Reported measurements

composition	shear modulus (measured) [GPa]
CaMgC2O6 (R-3, 295 K)	45.7
TiCo (Pm-3m)	54
Mo5Si3 (I4/mcm)	126
RbI (Fm-3m)	5.03
Fe0.91Ni0.09 (Im-3m, 300 K)	69
KCl (Fm-3m, 295 K)	9.4
Ca3Al2Si3O12 (Ia-3d, ceramic, cubic garnet, 300 K)	106
Mg0.943Fe0.045Al0.023Si0.988O3 (Pnma, doped, orthorhombic perovskite (Pbnm), 300 K)	165
NbSi2 (P6222)	153.2
Ti0.126Mo0.865C0.009 (Im-3m, 295 K)	109.5
NbC0.964 (Fm-3m, 296 K)	198.7
Cu (Fm-3m, polycrystal, 295 K)	45.4